| Compound | Energy gap (eV) |
|---|---|
| Sm2Ti2S2O5 | 2.0 |
| NiTi | 0 |
| TiIrSb | 2.4 |
| Bi6Fe2Ti3O18 | 2.5 |